Ti2In5 is metallic, so its band gap is 0 eV. Re24Ti5 has no band gap: it is a metal. What is the band gap of Ti0.25Zr0.75? It has none, as it is a metal. With a band gap of 3.52 eV, strontium orthotitanate is a wide-gap material. TiSiRu2 (Eg = 0.24 eV) is a narrow-gap material. Bi6Fe2Ti3O18 is known to have a band gap of 2.5 eV.